Titanium disilicide is a metallic conductor, and has no energy gap. Mn₅SiB₂ is a metal (E_g = 0 eV). Take the energy gap of Na₆Si₃S₈O to be 3.57 eV. Another example is Mn₁₅Si₂₆, with an energy gap of 0.7 eV.